Ni₃V₂O₈
Gap: 2.29 eV

CuNb₃O₈
Gap: 1.3 eV

Te₂V₂O₉
Gap: 2.0 eV

Ca₂NiOsO₆
Gap: 0.33 eV